Band gap
- manganese germanium nitride (MnGeN₂): 2.5 eV
- SmHfO₂N: 2.85 eV
- Li0.5Zn0.5Ge1.5Ga0.5N3: 3.27 eV
- nickel nitride: 0 eV
- lutetium mononitride: 1.6 eV
- Ca6As1.01Sb0.99N2: 1.5 eV